Measured properties

FeAs2 (Pnnm, powder) by measurement -> unit cell a = 5.291 Å, b = 5.987 Å, c = 2.88 Å
Dy2AlGe2 (P4/mbm, 295 K) by measurement -> unit cell a = 7.019 Å, c = 4.291 Å, 21.14 Å³ per atom
LiH3C3O3 (C2/m, 293 K) by measurement -> unit cell 9.11 Å³ per atom
Mg0.951Fe0.062SiO3 (Pnma, 290 K) by measurement -> unit cell b = 6.905 Å
BaMn2As2 (I4/mmm, powder, tetragonal ThCr2Si2-type, 300 K) by measurement -> unit cell a = 4.168 Å, c = 13.468 Å
CuBr (F-43m) by measurement -> unit cell a = 5.685 Å
Zn0.85Co0.15O (P63mc) by measurement -> unit cell a = 3.253 Å, c = 5.205 Å
SmAuSb (P63/mmc, powder, YPtAs-type hexagonal) by measurement -> unit cell a = 4.551 Å, c = 16.398 Å